CuY is a metallic conductor, and has no energy gap. E_g(CuSeO3) = 3.9 eV. SrCu2Sb2 has no energy gap: it is a metal. Cu2Ga4Te7 is a semiconductor whose energy gap is 1.04 eV. How wide is the energy gap in CuAuSe4? It's 0.52 eV. Cu2Se's energy gap is 1.2 eV. The conduction band of CuNbO3 (monoclinic) lies around 2.0 eV above its valence band. LiIn2CuSe4 is characterized by an energy gap of around 1.5 eV. CuGa0.75In0.25Se2 has an energy gap of around 1.46 eV. E_g(Cu2Ga2.4ZnS5.6) = 2.3 eV.